CeRuSi2 (P21/m, by magnetisation, heat capacity and resistivity, on a polycrystal) | measured | Curie temperature 11.7 K
MnPt3 (Pm-3m, roughly, on a bulk sample) | measured | Curie temperature 390 K
MnNb4S8 (P63/mmc, by magnetometry, on a single crystal) | measured | Curie temperature 104 K
GdInPd (P-62m, by magnetisation measurements) | measured | Curie temperature 102 K
CeCuGe (P63/mmc, by heat capacity, on a polycrystal) | measured | Curie temperature 10.2 K
TmAl2 (Fd-3m, from the magnetisation at 100 Oe, on a polycrystal) | measured | Curie temperature 3.8 K
ZrFe2 (Fd-3m, by perturbed angular correlation, on a polycrystal) | measured | Curie temperature 631 K
PuAs (Fm-3m, by neutron diffraction, on a single crystal) | measured | Curie temperature 123 K
Al2Np (Fd-3m, on a polycrystal) | measured | Curie temperature 56 K
ErZn (Pm-3m, roughly, by magnetic measurements) | measured | Curie temperature 20 K
CsMnF4 (P4/n) | measured | Curie temperature 18.9 K
NdCrGe3 (P63/mmc, of the Cr moments, by neutron diffraction, on a powder, for Cr) | measured | Curie temperature 122 K
Cr2CuTe4 (Fd-3m, of the Cr moments, by magnetisation measurements, on a powder, for Cr) | measured | Curie temperature 327 K
GdPt2In (P63/mmc, by magnetic susceptibility, on an annealed arc-melted sample) | measured | Curie temperature 27.7 K
MnGe (P213, to a helix with a pitch of 29 Å, on a polycrystal) | measured | Curie temperature 170 K
MnSnPt (F-43m, from the magnetisation on warming and cooling, on a polycrystal) | measured | Curie temperature 326 K
TmZn (Pm-3m, by magnetisation and heat capacity) | measured | Curie temperature 8.4 K
NdScSi (I4/mmm, roughly, by magnetisation measurements) | measured | Curie temperature 171 K
Co2TiGa (Fm-3m) | measured | Curie temperature 128 K
YbNiSn (Pnma, of the Yb moments, from the specific heat, on a single crystal, for Yb) | measured | Curie temperature 5.6 K
CeGa3Pd2 (P6/mmm) | measured | Curie temperature 6 K
UNi2 (P63/mmc, of the U moments, by magnetic measurements, for U) | measured | Curie temperature 23.5 K
FeCr2S4 (Fd-3m, by magnetometry, on a single crystal and a polycrystal) | measured | Curie temperature 167 K
AsCoMn (Pnma) | measured | Curie temperature 350 K